Zn0.9Ge0.9Ga0.2N2 is a wide-gap material whose energy gap is 3.05 eV.

What is the energy gap of Cs4GeP4Se12? It is 2.0 eV.

The valence and conduction bands of CsBa2GeS4Cl are separated by approximately 3.33 eV.

The valence and conduction bands of Tl2CdGeSe4 are separated by 1.71 eV.

The energy gap of Ge0.946Sn0.054 is 0.61 eV.

The accepted value for the energy gap of CsBiGeS4 is around 2.28 eV.